NaZrCuSe3 has a 1.0 eV band gap. The conduction band of Cu3NaSn2O6 lies approximately 2.2 eV above its valence band.